CaIrO3 (Cmcm, powder): Slope with pressure of the two longest Ca-O bonds (to the 8f oxygens capping the trigonal prism, 2.5073 Å at zero pressure), linear fit from 0 to 9.7 GPa at room temperature; negative means shortening | experimental | value -3.68 1e-3 A/GPa